Reported measurements

Experiment gives InAs (F-43m) a melting point of 1221 K.
Experiments find that HfN (Fm-3m) has a melting point of 3658 K.
Experiment gives GaSe (P-6m2) a melting point of 1211 K.
Experiments find that Nd2O3 (Im-3m) has a melting point of 2581 K.
Experiments find that RbSCN (I4/mcm) has a melting point of 468 K.
Experiment gives C4H10 (P21/c) a melting point of 135 K.
Experiment gives CaSn (Cmcm) a melting point of 1283 K.
Experiments find that Tm (P63/mmc) has a melting point of 1818 K.
Experiment gives C7H9N (Fdd2) a melting point of 267.1 K.
Experiments find that SmSF (P4/nmm) has a melting point of 1587 K.
Experiment gives Hf11Ga10 (I4/mmm) a melting point of 1973 K.
Experiments find that RbMnF3 (Pm-3m) has a melting point of 1259 K.
Experiments find that La2Hf2O7 (Fd-3m, polycrystal) has a melting point of 2633 K.
Experiments find that BiBr3 (C2/m) has a melting point of 492.1 K.
Experiments find that Gd2SeO2 (P-3m1, powder) has a melting point of 2348 K.
Experiment gives I (Cmce) a melting point of 387 K.
Experiments find that C8H19AlCl2N2 (P21) has a melting point of 362 K.
Experiments find that CuSbS2 (Pnma) has a melting point of 826 K.
Experiments find that AgF (Fm-3m) has a melting point of 708 K.
Experiment gives BaPt2 (Fd-3m) a melting point of 2093 K.
Experiments find that CuHf2 (I4/mmm) has a melting point of 1583 K.
Experiment gives Mg3Bi2 (Im-3m) a melting point of 1096 K.
Experiments find that Ho2O3 (P63/mmc) has a melting point of 2686 K.
Experiment gives Ni2B (I4/mcm) a melting point of 1398 K.
Experiments find that HfC0.94 (Fm-3m) has a melting point of 4232 K.
Experiment gives TlSbP2Se6 (P21) a melting point of 720 K.
Experiment gives Tm2O3 (P63/mmc) a melting point of 2683 K.
Experiment gives Mg4Ta2O9 (P-3c1) a melting point of 2098 K.
Experiments find that BaBrI (Pnma) has a melting point of 1056 K.
Experiment gives C10H8Br2Fe (P21, powder) a melting point of 325.4 K.
Experiments find that CuInTe2 (F-43m) has a melting point of 1062 K.
Experiments find that C12H30I6N2 (C2/m) has a melting point of 415 K.